Table 2. Band gap of some solids
Material	$E_g$ (eV)
GeTa3	0
TaPbS2	0
Ta3Ir	0
TbTaO4	4.0